By experiment, one obtains for CoAsS (Pca21, load 0.98 N) a Vickers hardness of 11.3 GPa. By experiment, one obtains for PbS (Fm-3m, load 0.98 N) a Vickers hardness of 0.579 GPa. Measurements on Ag3Sb (Pmm2, load 0.98 N) yield a Vickers hardness of 1.5 GPa. Measurements on Ta2AlC (P63/mmc, polycrystal) yield a Vickers hardness of 5.6 GPa.